Gap
- SrZnSiSe4: 1.93 eV
- tantalum disilicide (TaSi2): 0 eV
- Sr3SiO: 0.84 eV
- Na2Ba6Si46: 0 eV